{"formula": "Rb2SbBr6 (I41/amd)", "source": "experimental", "unit cell": "a = 10.706 Å, c = 21.695 Å"}
{"formula": "GaAs0.968N0.032 (F-43m, film)", "source": "experimental", "unit cell": "a = 5.619 Å"}
{"formula": "LiSiNO (Pca21)", "source": "experimental", "unit cell": "a = 5.199 Å, b = 6.389 Å, c = 4.74 Å"}
{"formula": "CaSiNi2 (P63/mmc)", "source": "experimental", "unit cell": "a = 4.004 Å, c = 9.886 Å, 17.16 Å³ per atom"}
{"formula": "Rb0.5Cs1.5PdC2 (P-3m1, 295 K)", "source": "experimental", "unit cell": "a = 5.574 Å"}
{"formula": "GdH9C6O9 (P21, 150 K)", "source": "experimental", "unit cell": "9.77 Å³ per atom"}
{"formula": "K2NaMoF6 (Fm-3m)", "source": "experimental", "unit cell": "a = 8.501 Å, 15.36 Å³ per atom"}
{"formula": "YbCu4.77Al7.23 (I4/mmm, 298 K)", "source": "experimental", "unit cell": "a = 8.721 Å, c = 5.118 Å"}
{"formula": "PbFBr0.5I0.5 (P4/nmm, 293 K)", "source": "experimental", "unit cell": "a = 4.209 Å"}
{"formula": "GdOs2PC (Cmcm)", "source": "experimental", "unit cell": "c = 7.214 Å"}
{"formula": "SrMg0.884Ga1.116 (P4/nmm)", "source": "experimental", "unit cell": "a = 4.592 Å, c = 7.924 Å"}
{"formula": "H11C6NO4 (P21/c, 122 K)", "source": "experimental", "unit cell": "9.19 Å³ per atom"}